The energy gap is 3.1 eV for Bi2Mo2O9, 2.0 eV for BiOBr0.875I0.125, 2.96 eV for Sr3Ge2O4Se3 and 2.3 eV for Nb2SnO6.